It takes 1.8 eV to lift an electron across the band gap of LaGdCuO4.

The band gap of Gd2O3 is around 5.3 eV.

How wide is the band gap in GdBrH2? It's about 2.66 eV.

For Gd2SO2, $E_g$ = 4.6 eV.

The band gap is 4.46 eV in Ba2GdSbO6, against 2.6 eV in CsCdGdSe3.